Consider K₂PdBr₄, which has a band gap of about 1.82 eV. The accepted value for the band gap of CsCdBr₃ is 4.1 eV. The band gap in CsPb2Cl0.93Br4.07 amounts to 3.88 eV. BiBr is characterized by a band gap of 0.22 eV. CsEuBr₃ is characterized by a band gap of approximately 2.9 eV. Take the band gap of Cu₆PS₅Br to be approximately 2.2 eV. CdBr₂ is characterized by a band gap of 4.5 eV. Consider LiMgBi, which has a band gap of 0.4 eV. HoBi has a band gap of 0 eV. It is a metal. The conduction band of BiOBr0.875I0.125 lies around 2.0 eV above its valence band.